IrW₃ is a metallic conductor, and has no band gap. The valence and conduction bands of CsZr0.5W1.5O6 are separated by 3.5 eV. Take the band gap of Cs2WO1.3Cl4.7 to be about 1.35 eV. The accepted value for the band gap of Zn0.4Mg0.6WO4 is around 4.76 eV. Tungsten(IV) sulfide is characterized by a band gap of about 1.35 eV. OsW₂ has a band gap of 0 eV. It is a metal. The accepted value for the band gap of copper tungstate is 2.3 eV. The conduction band of Gd₃WO₆Cl₃ lies approximately 3.65 eV above its valence band. E_g(Bi2Mo0.94W0.06O6) = 2.56 eV. Dilithium tungstate (Li₂WO₄) (E_g = 4.1 eV) is a wide-gap material.